| Crystal | $E_g$ (eV) |
|---|---|
| Cu₃YS₃ | 1.78 |
| EuFBiS₂ | 0 |
| Ga₂S₃ | 2.84 |
| PbSnS₃ | 1.05 |
| Cs₂Ag₂SnS₄ | 2.72 |
| B₂S₃ | 3.7 |
| SrTb₂S₄ | 2.88 |
| Ba₂SnS₅ | 2.38 |
| RbBiS₂ | 1.36 |
| BaGeOS₂ | 4.43 |